CuGaTe2 exhibits a band gap of approximately 1.23 eV.

With a band gap of 1.5 eV, Cu3LuS3 is a semiconductor.

With a band gap of about 4.39 eV, CuAlCl4 is a wide-gap material.

The conduction band of CuAlS2 lies 3.5 eV above its valence band.

CeCu3Al2 is a metal ($E_g$ = 0 eV).

With a band gap of about 2.28 eV, CuH3C4IN is a semiconductor.

For Cu2ZnSiTe4, $E_g$ = 1.47 eV.

CuGe2Hf is a metallic conductor, and has no band gap.

The conduction band of BaCu2Ge0.3Sn0.7Se4 lies 1.57 eV above its valence band.

KZrCuS3 is a semiconductor with a band gap of 1.4 eV.